FeCr2O4 (Fd-3m, powder, 298.15 K) | experimental | heat capacity 133.8 J/(mol K)
C2H5NO2 (P21/c, 298.15 K) | experimental | heat capacity 99.13 J/(mol K)
Mo (Im-3m, 298.15 K) | experimental | heat capacity 24.1 J/(mol K)
SrO (Fm-3m, 300 K) | experimental | heat capacity 45.4 J/(mol K)
Co3TeO6 (R3, polycrystal, 300 K) | experimental | heat capacity 211 J/(mol K)
LaNb0.9Sb0.1O4 (C2/c, 298 K) | experimental | heat capacity 120 J/(mol K)
AgI (P63mc, 298.15 K) | experimental | heat capacity 54.4 J/(mol K)
FeCl3 (R-3, powder, 298.15 K) | experimental | heat capacity 96.96 J/(mol K)
C6H5NO2 (P-1, 298.15 K) | experimental | heat capacity 146 J/(mol K)
CaTiO3 (Pnma, 298 K) | experimental | heat capacity 98 J/(mol K)
FeHO2 (Pnma, powder, 296 K) | experimental | heat capacity 73.88 J/(mol K)
EuPO4 (P21/c, 298 K) | experimental | heat capacity 113 J/(mol K)
Na2O2 (P-62m, 298.15 K) | experimental | heat capacity 89.2 J/(mol K)
CaMg(CO3)2 (R-3, 298.15 K) | experimental | heat capacity 157.5 J/(mol K)
Mn2P (P-62m, 298.15 K) | experimental | heat capacity 73.53 J/(mol K)
ZrN (Fm-3m, 298 K) | experimental | heat capacity 40.4 J/(mol K)
Al4C3 (R-3m, powder, 298.15 K) | experimental | heat capacity 116.8 J/(mol K)
Y1.96Er0.02Zr0.02O3 (Ia-3, doped, cubic yttria (bixbyite), 300 K) | experimental | heat capacity 102.3 J/(mol K)
TaC (Fm-3m, 298 K) | experimental | heat capacity 36.72 J/(mol K)
Fe1.04Se (P4/nmm, 298.15 K) | experimental | heat capacity 57.1 J/(mol K)
EuAuAs (P63/mmc, 295 K) | experimental | heat capacity 73.11 J/(mol K)
LiAlSi2O6 (C2/c, 298.15 K) | experimental | heat capacity 158.9 J/(mol K)
InP (F-43m, 300 K) | experimental | heat capacity 46.94 J/(mol K)
Pr2Co0.86Si2.88 (P6/mmm, powder, hexagonal U2RuSi3-type, 300 K) | experimental | heat capacity 147 J/(mol K)